SrP2's bandgap is about 1.3 eV. Cs2FeP2Se6 is a semiconductor. Its bandgap is around 2.02 eV. Mg2PN3 (E_g = 5.0 eV) is a wide-gap material. MnP4 (C2/c) possesses a bandgap of approximately 0.28 eV.